TlS is a semiconductor. Its band gap is around 0.9 eV. SnS is a semiconductor whose band gap is around 1.08 eV. For CsGdZnS3, the band gap is around 3.7 eV. Tl2GeS3 has a 2.3 eV band gap. The accepted value for the band gap of LaOCuS is 3.1 eV. HgEuSnS4 exhibits a band gap of 2.14 eV.